BaHf0.331Zr0.669S3 ($E_g$ = 1.88 eV) is a semiconductor.

Ge2Zr is a metallic conductor, and has no band gap.

W2Zr is a metal, with no band gap.

Sb2Zr3 is metallic, so its band gap is 0 eV.

What is the band gap of ZrTe5? It is 0.07 eV.

ZrB has no band gap: it is a metal.